| Compound | $E_g$ (eV) |
|---|---|
| CePtIn | 0 |
| UPt₄Ir | 0 |
| CaPtIn₂ | 0 |
| LaPt₂ | 0 |
| Mo₃Pt | 0 |
| PtSn₄ | 0 |